Reported measurements

| composition | hole mobility [cm²/(V s)], lab-measured |
|---|---|
| Bi2TeI (C2/m, polycrystal, 8.1e+20 carriers per cm³, in the basal plane, Hall, 300 K) | 2.3 |
| GaAs (F-43m, Hall, 295 K) | 460 |
| PbTe (Fm-3m, Hall, 295 K) | 750 |
| SnBi4Te7 (P-3m1, polycrystal, 97% dense, 1.1e+20 carriers per cm³, Hall, 295 K) | 14 |